Consider Rb2Te, which has a band gap of 3.3 eV. For RbEr2AsS7, the band gap is around 2.42 eV. CaRbFe4As4 has a band gap of 0 eV. It is a metal. Rb4GeP4Se12 has a band gap of around 2.0 eV. What is the band gap of Rb6Ta4S25? It is about 2.35 eV. The conduction band of RbPb2Cl5 lies about 4.83 eV above its valence band.